Laboratory data

Ir (Fm-3m, polycrystal) by measurement -> longitudinal speed of sound 5.32 km/s
RbBr (Fm-3m) by measurement -> longitudinal speed of sound 2.591 km/s
Al2SiO4.58F1.42H0.58 (Pnma) by measurement -> longitudinal speed of sound 9.56 km/s
Fe0.91Ni0.09 (Im-3m, 300 K) by measurement -> longitudinal speed of sound 5.46 km/s
NaCdSb (Pnma, at room temperature, by ultrasonic echoes) by measurement -> longitudinal speed of sound 2.84 km/s
LiBr (Fm-3m, at 298 K) by measurement -> longitudinal speed of sound 3.62 km/s
Pb (Fm-3m, 298 K) by measurement -> longitudinal speed of sound 2.158 km/s
Na0.968Ca0.032Al0.968Mg0.032Si2O6 (C2/c) by measurement -> longitudinal speed of sound 8.71 km/s
Ba (Im-3m) by measurement -> longitudinal speed of sound 2.16 km/s
Re (P63/mmc, polycrystal) by measurement -> longitudinal speed of sound 5.3 km/s
Ta (Im-3m, polycrystal) by measurement -> longitudinal speed of sound 4.19 km/s